BaBi4Ti4O15 has a wider band gap (3.3 eV) than TiSnO3 (1.82 eV). What is the band gap of Cs2TiI2Br4? It is around 1.38 eV. La4Ti3O12 ($E_g$ = 3.9 eV) is a wide-gap material. TiGe2 has a band gap of 0 eV. It is a metal. Consider Sr0.95Ti0.995Cu0.005O3, which has a band gap of 3.3 eV. The accepted value for the band gap of K2TiCu2S4 is approximately 2.04 eV. Ti2SC is a metal, with no band gap. Consider SrTi(PO4)2, which has a band gap of approximately 3.6 eV. For ThTc2, the band gap is zero.